Band gap
- Cs2TiI6: 1.02 eV
- TiN: 0 eV
- Ti6Sn5: 0 eV
- K2Ti4O9: 3.54 eV
- SrLa4Ti4O15: 3.82 eV
- Ti0.995Cu0.005O2: 3.17 eV